Table 8. Band gap of some solids
Material	Eg (eV)
C7H8N2O2	2.49
Ta2AlC	0
RbCdCO3F	5.35
chromium gallium carbide	0
C20H6F12N2S2	2.91
C18H10Cl2O2S2	2.08